Reported measurements

composition & method & value [1e-4 eV/K] \\
\hline
Cd0.85Mn0.15Te (F-43m): temperature coefficient of the band gap & experiment & -5.33 \\